Ba₂CoWO₆ exhibits a band gap of 2.46 eV.

CoLu₃ is a metal (E_g = 0 eV).

ThGa₄Co is metallic, so its band gap is 0 eV.

CoCl₂ has a band gap of 3.35 eV.